The valence and conduction bands of PbO (tetragonal) are separated by 1.9 eV. Take the band gap of CsPbBr1.5Cl1.5 to be around 2.72 eV. TlPb2Br3I2 is a semiconductor with a band gap of 2.53 eV. PbGa2GeS6 is a semiconductor. Its band gap is 2.37 eV. Pb10Ag3Sb11S28 has a band gap of 1.39 eV. Sr1.3Pb0.7GeSe4's band gap is about 1.65 eV.